Cu4InMn (P63mc) was studied experimentally, and its Curie temperature equals 540 K. As measured, AlNdPt (Pnma, by magnetic measurements) is found to have a Curie temperature of 19.2 K. As measured, Tb3NiSi2 (Pnma, of the Tb moments, by magnetisation measurements, on a polycrystal, for Tb) is found to have a Curie temperature of 135 K. EuCl2 (Pnma) was studied experimentally, and its Curie temperature equals 1.64 K. Fe7S8 (C2/c, roughly) was studied experimentally, and its Curie temperature equals 599 K. NdPt (Cmcm, from the a.c. susceptibility, on a polycrystal) was studied experimentally, and its Curie temperature equals 23 K. UMn2Si2 (I4/mmm, of the Mn moments, for Mn) was studied experimentally, and its Curie temperature equals 377 K. As measured, GdPtMg (P-62m) is found to have a Curie temperature of 98 K.